For cesium antimonide, $E_g$ = 1.6 eV. Cs2Cd3Te4 is a semiconductor with an energy gap of 2.45 eV. CsAl0.33W1.67O6 is characterized by an energy gap of 3.5 eV. For CsIn0.33W1.67O6, the energy gap is approximately 3.5 eV.